[lab-measured] Co0.7Mn0.3Fe2O4 (Fd-3m): unit cell = a = 8.382 Å
[lab-measured] ScFeTiO5 (Cmcm): unit cell = a = 3.776 Å, b = 9.979 Å
[lab-measured] SrGe2Au2 (I4/mmm): unit cell = a = 4.51 Å, c = 10.35 Å, 21.05 Å³ per atom
[lab-measured] Ba2Gd2Si4O13 (C2/c, 293 K): unit cell = 13.62 Å³ per atom
[lab-measured] Tb2Pd2Pb (P4/mbm): unit cell = a = 7.75 Å, c = 3.688 Å
[lab-measured] Sm0.3Gd2.7S4 (I-43d, 295 K): unit cell = a = 8.427 Å
[lab-measured] Nd1.5Dy0.5Fe14B (P42/mnm): unit cell = a = 8.78 Å
[lab-measured] Ba3Ta6Si4O23 (P-62m): unit cell = a = 8.997 Å, c = 7.745 Å, 15.08 Å³ per atom